Values from experiment

In the laboratory, HfNbTaTiVC5 (Fm-3m, ceramic, rock-salt, disordered metal sublattice) shows a unit cell of a = 4.415 Å. According to lab measurements, Zn0.7278Fe0.2722S (P63mc) has a unit cell of a = 3.837 Å, c = 6.279 Å. According to lab measurements, Al5Mo (P321) has a unit cell of a = 4.933 Å, c = 43.98 Å, 15.45 Å³ per atom. In the laboratory, Nb3Se4 (P63/m) shows a unit cell of a = 10.007 Å, c = 3.467 Å, 21.48 Å³ per atom. According to lab measurements, SrH7C2PO8 (P21/c, 298 K) has a unit cell of 9.66 Å³ per atom. In the laboratory, Dy2TiAl3 (R-3m, powder, 295 K) shows a unit cell of c = 13.491 Å. In the laboratory, YGa1.4Al0.6 (P6/mmm) shows a unit cell of a = 4.25 Å, c = 4.07 Å. According to lab measurements, KPH2O4 (Fdd2) has a unit cell of a = 10.44 Å, b = 10.53 Å, c = 6.9 Å, 11.85 Å³ per atom.